Reported measurements

Q: What unit cell has been measured for YFeO3 (Pnma, powder)?
A: a = 5.576 Å, b = 7.6 Å, c = 5.28 Å.